Band gap
- Ta3Si: 0 eV
- BTa2: 0 eV
- pentatantalum trisilicide (Ta5Si3): 0 eV
- CuTaO3: 2.23 eV
- Ta5Ge3: 0 eV
- RbTaN2: 2.5 eV
- K7TaAs4: 1.8 eV
- SbTaO4: 3.7 eV
- AgNb0.35Ta0.65O3: 3.0 eV
- Ag2Ta4O11: 3.9 eV